WS1.54Se0.48 (P63/mmc, film, 1 layer, optical absorption edge) | lab-measured | optical gap 1.79 eV
MnPSe3 (R-3, at an unstated temperature, by optical absorption) | lab-measured | optical gap 2.27 eV